Measured properties

NaMnF4 (P21/c, powder, for Mn, 4 K) by measurement -> ordered moment 3.5 μB
Nd2NiO4 (P42/ncm, at 1.5 K, for Ni) by measurement -> ordered moment 1.6 μB